CoSn
Band gap: 0 eV

BaCoSO
Band gap: 1.3 eV

CoCr₂O₄
Band gap: 2.5 eV

YbGa₅Co
Band gap: 0 eV

PtCo
Band gap: 0 eV

Li₂Co(WO₄)₂
Band gap: 2.96 eV